formula	value (experimental) [Ta fraction x of the metal sites]
WO3 (Pm-3m, powder): Lowest Ta fraction x at which oxygen-deficient W(1-x)Ta(x)O(3-x/2) is found in the cubic ReO3-type structure; it is cubic at and above this x, and tetragonal at x of about 0.1	0.2